| Material | Band gap (eV) |
|---|---|
| MnP₄ (C2/c) | 0.28 |
| Mn | 0 |
| LaMnPO | 1.0 |
| Y₂NiMnO₆ | 1.68 |